Bandgap
- Sr₂InSbO₆: 4.2 eV
- neodymium indium oxide (NdInO₃): 4.13 eV